Measured properties

| composition | value [1], experimental |
|---|---|
| N2 (Pa-3, 8 K): Mode Grüneisen parameter, -dln(frequency)/dln(volume), of the Eg libron of solid α-N2 at 8 K (positive: the frequency rises on compression); uncertainty ±0.12 | 2.09 |
| YInO3 (P63cm, powder, 10 K): g factor, perpendicular to the trigonal-bipyramid axis, of the high-spin S = 5/2 Fe3+ dopant replacing 10% of In in hexagonal YInO3, at 10 K (the moment per Fe is g times S Bohr magnetons) | 2.007 |
| ThGeO4 (I41/amd, powder, zircon, 300 K): B0' from third-order Birch-Murnaghan fit | 4.6 |
| ReO3 (Pm-3m, powder): Exponent beta with which the rotation angle of the ReO6 octahedra grows with pressure above the tilt transition of ReO3, angle proportional to (P - Pc)^beta, fitted from 5.0 to 27.4 kbar | 0.322 |
| Si (Fd-3m, 295 K): elastoresistivity coefficient m11 (relative change of the resistivity along [100] per unit of tensile strain along [100], with the other strains zero; positive means that it rises) of n-type silicon, at room temperature | -100.7 |
| RuO2 (P42/mnm, powder): Average oxygen fractional coordinate x (site 4f: x, x, 0) in rutile RuO2 with 15% of the Ru replaced by Co; undoped RuO2 has 0.30490 in the same study | 0.30251 |
| ZnGa2Se4 (I-42m, powder, defect stannite, 300 K): B0', Birch-Murnaghan, V0 fixed | 3.9 |
| Mn5Si3 (P63/mcm, powder, 300 K): Fraction of the 6g metal sites occupied by Fe in Mn3Fe2Si3 (40% of Mn replaced by Fe; a random distribution would give 0.4) | 0.157 |
| HfB2 (P6/mmm, powder): Cell volume of HfB2 at 208 GPa as a fraction of its ambient-pressure volume, V/V0, with the hexagonal AlB2 structure kept up to this highest pressure (nonhydrostatic compression without a pressure medium, which gives a somewhat larger volume than hydrostatic pressure would) | 0.7 |
| CaF2 (Fm-3m, 295 K): Bridgman parameter g = -dln(thermal conductivity)/dln(volume) under pressure (positive where compression raises the conductivity), up to 1 GPa of hydrostatic pressure at room temperature | 9.2 |
| Mg (P63/mmc, powder, 300 K): Pressure derivative dB/dP of the isothermal bulk modulus of hcp Mg at zero pressure and 300 K, from a Birch-Murnaghan fit with B0 = 32.5 GPa over the hcp range; positive means stiffening (uncertainty ±0.05; a Vinet fit to the same data gives 4.56) | 4.05 |
| La2C3 (I-43d, powder, cubic Pu2C3-type, 300 K): B' at zero pressure, Birch fit | 5.5 |